- BaH2O2 (P21/c, 200 K): unit cell (experimental) 12.44 Å³ per atom
- Bi4S4ICl3 (Pnma): unit cell (experimental) a = 8.108 Å, b = 4.043 Å, c = 9.901 Å
- InP2H6NO6 (P63mc, 293 K): unit cell (experimental) a = 5.471 Å, c = 13.089 Å, 10.60 Å³ per atom
- CrNiO3 (R-3c): unit cell (experimental) a = 4.925 Å, c = 13.504 Å
- MnV2O6 (C2/m, powder): unit cell (experimental) a = 9.301 Å, b = 3.532 Å, c = 6.752 Å
- La2Li0.5Cu0.5O4 (I4/mmm): unit cell (experimental) a = 3.717 Å, c = 13.156 Å
- Hf5Ga2.2Sn0.8 (P63/mcm): unit cell (experimental) a = 8.08 Å, c = 5.694 Å
- WSe2 (P21/m, 6-layer polytype, film, 1 layer, 295 K): unit cell (experimental) a = 5.8 Å, b = 3.3 Å
- Na2AsH15O11 (P21/c): unit cell (experimental) 9.49 Å³ per atom
- Co3P2O8 (P21/c): unit cell (experimental) 12.29 Å³ per atom
- LiTaGeO5 (C2/c, 293 K): unit cell (experimental) 12.53 Å³ per atom
- MgWN2 (Fm-3m): unit cell (experimental) a = 4.29 Å
- Fe0.97Sb1.99As0.02O4 (P42/mbc): unit cell (experimental) a = 8.607 Å, c = 5.909 Å
- C7H11ClCuN2O (P-1, 293 K): unit cell (experimental) 9.98 Å³ per atom
- Cs2NiP2S6 (P21/c): unit cell (experimental) 26.35 Å³ per atom
- HoSb2O4Cl (P4212): unit cell (experimental) c = 8.795 Å
- C5H3ClNO2 (P-1, 275 K): unit cell (experimental) 12.31 Å³ per atom
- Ta0.9W0.1Se2 (R3m, 3-layer polytype): unit cell (experimental) c = 19.186 Å
- Li2Ni(WO4)2 (P-1, powder): unit cell (experimental) a = 4.903 Å, b = 5.597 Å, c = 5.836 Å
- C6H11N2 (P-1): unit cell (experimental) 8.26 Å³ per atom
- Ba6Na2V2Ru2O17 (P63/mmc): unit cell (experimental) a = 5.851 Å, c = 29.625 Å, 15.14 Å³ per atom
- LiCr0.12Mn1.88O4 (Fd-3m): unit cell (experimental) a = 8.23 Å
- H6C3O (P21/c, 100 K): unit cell (experimental) 8.91 Å³ per atom
- GaH15C4N2 (P21/c): unit cell (experimental) 9.31 Å³ per atom
- YInAu2 (Fm-3m): unit cell (experimental) a = 6.893 Å, 20.47 Å³ per atom
- Sb2Cl2O2F11 (P21/c, 120 K): unit cell (experimental) 16.44 Å³ per atom
- C5H6O4 (P212121, 100 K): unit cell (experimental) a = 4.256 Å, b = 10.217 Å, c = 12.271 Å, 8.89 Å³ per atom
- CsSmS2 (R-3m): unit cell (experimental) a = 4.161 Å, c = 24.072 Å
- C10H14N4NiO10 (P-1, 296 K): unit cell (experimental) 9.80 Å³ per atom
- PrIn4Au2 (Pnma, 293 K): unit cell (experimental) a = 18.42 Å, b = 4.62 Å, c = 7.376 Å, 22.42 Å³ per atom
- NdMgPt (P-62m): unit cell (experimental) a = 7.488 Å, c = 4.115 Å, 22.20 Å³ per atom
- Cs2PdI6 (I4/mmm): unit cell (experimental) a = 8.987 Å, c = 9.24 Å